With a bandgap of 1.65 eV, CuBaSiTe₃ is a semiconductor. Another example is Cu₆Si₆O₁₈, with a bandgap of 3.52 eV.